| Compound | Energy gap (eV) |
|---|---|
| Ba2GaSe4 | 1.63 |
| BaBiBS4 | 2.34 |